Consider As0.41P0.59, which has a band gap of 0.19 eV. What is the band gap of diiron phosphide (Fe2P)? It has none, as it is a metal. Niobium phosphide has a band gap of 0 eV. It is a metal. What is the band gap of lanthanum cobalt phosphide oxide? It has none, as it is a metal. Cadmium silicon diphosphide and K2Ce(PO4)2 have band gaps of 2.2 and 2.46 eV, respectively.